NaAsSe2
Band gap: 1.87 eV

Cs3AuP2Se8
Band gap: 2.24 eV

Ag8SnSe6
Band gap: 0.82 eV

In2FeS3.6Se0.4
Band gap: 1.33 eV